Take the band gap of BaZnSnSe4 to be 1.88 eV.

Sb2Se1.5Te1.5 has a 0.09 eV band gap.

For TlSbSe2, $E_g$ = 0.82 eV.

CsCdTbSe3 has a 2.67 eV band gap.

Sr2ZnCu2(SeO)2 has a 2.16 eV band gap.

The band gap in SnZrSe3 amounts to about 1.07 eV.

CsSmGeSe4 has a 2.2 eV band gap.

HfS1.66Se0.34 ($E_g$ = 1.73 eV) is a semiconductor.

For SnS0.83Se1.17, the band gap is 1.53 eV.

The conduction band of KSc(SeO3)2 lies 5.4 eV above its valence band.